GaLa₃ is a metallic conductor, and has no band gap.

LaGaO₃ (E_g = 4.4 eV) is a wide-gap material.

The valence and conduction bands of CuGa0.3Al0.7O2 are separated by 2.1 eV.

It takes around 1.66 eV to lift an electron across the band gap of GaTe.

Ga is a metal (E_g = 0 eV).

What is the band gap of LiGaGe₂Se₆? It is 2.64 eV.